| Crystal | Band-gap energy (eV) |
|---|---|
| CuAlBr4 | 4.39 |
| Cu2Sn0.5Si0.5S3 | 1.4 |